Bandgap
- Rb₃AuP₂Se₈: 2.22 eV
- rubidium hexachlorotellurate (Rb₂TeCl₆): 2.38 eV